Measured properties

## Co (P63/mmc, film, 295 K): First-order surface magnetic anisotropy constant K1s of as-grown uncovered Co films on Au(111), in K1(d) = K1b + K1s/d for thickness d; sum of the free surface and the Co/Au interface, positive favours perpendicular magnetisation
Experimental results
value: 0.66 mJ/m2